It takes 1.54 eV to lift an electron across the band gap of Li2CuMo2O8. CaO has a wider band gap (7.0 eV) than NH4H2PO4 (6.8 eV). Ca2Sb2O2S3 possesses a band gap of approximately 2.36 eV. How wide is the band gap in Ba3Sc2Cu2Se2O5? It's approximately 3.09 eV. Consider GdAl3(BO3)4, which has a band gap of 7.08 eV.